Reported measurements

composition, source, value [K/kbar]
"Cr3Te4 (C2/m): Change of the ferromagnetic Curie temperature per kbar of hydrostatic pressure up to 5 kbar, from magnetic induction, in Cr3Te4 quenched from 1000 C; negative means compression lowers it. Hydrostatic compression, not biaxial strain", experimental, -5.9
"Ba2FeMoO6 (Fm-3m, polycrystal): Slope dTc/dP of the Curie temperature (ferrimagnetic order) with pressure up to about 10 kbar; positive means Tc rises under compression", experimental, 1.7
"FeGe2 (I4/mcm): Slope dT_M/dP of the first-order transition temperature between the commensurate collinear antiferromagnet and the incommensurate phase (T_M = 263 K at zero pressure) under hydrostatic pressure, from 0 to 1.6 kbar; positive means T_M rises on compression. The uncertainty is ±0.03 K/kbar, so the shift is zero within error. This is not the 289 K Néel point", experimental, 0.03
"InP (F-43m): change of the melting point per unit of pressure, dT/dP (negative: pressure lowers it), from a melting curve followed to some tens of kbar", experimental, -2.9
"ZrB12 (Fm-3m, powder): Slope dTc/dp of the phonon-mediated superconducting transition temperature (about 6.0 K at zero pressure) under hydrostatic pressure up to 10.5 kbar (not biaxial strain); negative means Tc falls on compression", experimental, -0.0225
"Tb (P63/mmc): Slope of the helical antiferromagnet to ferromagnet transition temperature of Tb with uniaxial tensile stress along [0001], at low tension (positive: tension raises it)", experimental, 7.5